Another example is TaFeSb, with a bandgap of 0.53 eV. Ta3Pb is a metal ($E_g$ = 0 eV). SrBi2Ta2O9's bandgap is 4.0 eV. TaV2 is a metal, with no bandgap. LiTa3(Bi2O7)2 has a bandgap of around 3.5 eV. Li2SrTa2O7 is known to have a bandgap of around 3.9 eV. The bandgap is 4.0 eV in NaTaO3, against 2.4 eV in TaON (P21/c). GaTaO4 exhibits a bandgap of around 4.61 eV. NiTa2 is a metallic conductor, and has no bandgap.